- AgCrS2 (R3m, in a monoclinically distorted phase, at 1.5 K, by neutron diffraction, on a powder): direction of the moments (experimental) in the basal plane, along a row of nearest Cr atoms
- GdFeO3 (Pnma, of the Fe moments, below 2.5 K, for Fe): direction of the moments (experimental) along the 5.35 Å axis
- NdPt (Cmcm, at 4.2 K, by neutron diffraction, on a polycrystal): direction of the moments (experimental) in the plane of the 3.85 and 4.54 Å axes, 22° from the 3.85 Å axis
- Ba2Tb2Co4O11 (Pmmm, of the Co moments, at 100 K, by neutron diffraction, on a powder, for Co): direction of the moments (experimental) along the 3.87 Å axis
- LuMn6Sn6 (P6/mmm, at 2 K, by neutron diffraction): direction of the moments (experimental) in the basal plane
- CeMnGe (P4/nmm, at 2 K, by neutron diffraction, on a powder): direction of the moments (experimental) about 35° from c
- Lu(Fe2Ge)2 (P42/mnm, in a canted arrangement, by neutron diffraction): direction of the moments (experimental) in the basal plane
- HoSb (Fm-3m, at a low temperature, by neutron diffraction): direction of the moments (experimental) along [100]
- GdB4 (P4/mbm, in a noncollinear array, at 2.2 K, by spherical neutron polarimetry, on a single crystal): direction of the moments (experimental) along [110] and equivalent directions
- DySb (Fm-3m): direction of the moments (experimental) along [001]
- TbNi2P2 (I4/mmm, of the Tb moments, by neutron diffraction, on a powder, for Tb): direction of the moments (experimental) along c
- Cr2ErSi2 (I4/mmm, of the Cr moments, by neutron diffraction, for Cr): direction of the moments (experimental) along c